The band gap is 1.2 eV for zirconium diselenide, 2.05 eV for zirconium pyrovanadate (ZrV2O7), 0 eV for Zr75Rh25, 0 eV for OsSiZr, 1.46 eV for ZrSSe and 0 eV for PtZr.